Measured properties

Experiment gives Ca2SiO4 (P21/c) a nanoindentation hardness of 8 GPa.